By experiment, one obtains for IrF4 (Fdd2, powder, 296 K) a unit cell of b = 9.64 Å.

Measurements on TaC (Fm-3m) yield a unit cell of a = 4.455 Å.

By experiment, one obtains for MgCO3 (R-3c, powder) a unit cell of a = 4.633 Å, c = 15.018 Å.

By experiment, one obtains for AmBr3 (Cmcm, powder) a unit cell of b = 12.661 Å.